Values from experiment

formula, source, value [% of chalcogen sites]
"WS2 (P63/mmc, film, 1 layer): Percentage of S replaced by Te at and above which CVD-grown monolayer WS2(1-x)Te2x takes the semimetallic 1T' phase instead of the semiconducting 2H phase", experimental, 50